How wide is the band gap in Cs(SbS₂)₂? It's about 2.05 eV.

CsTaWO₆ is a wide-gap material whose band gap is around 3.5 eV.

For Cs₂BiAgCl₆, the band gap is approximately 2.77 eV.

The conduction band of Cs₂TiAg₂S₄ lies around 2.44 eV above its valence band.

The valence and conduction bands of Cs3Bi0.96Sb1.04Br9 are separated by 2.47 eV.

The accepted value for the band gap of CsInSn₂S₆ is 2.47 eV.

Cs₄PbCl₆ (E_g = 4.37 eV) is a wide-gap material.

Another example is Cs2SnCl2.68Br3.32, with a band gap of 3.55 eV.

CsPbBrCl₂ is a semiconductor. Its band gap is about 2.88 eV.

E_g(TmCrO₃) = 3.29 eV.